Nb3Au is a metallic conductor, and has no band gap.

For BaNb2P2O11, the band gap is around 3.55 eV.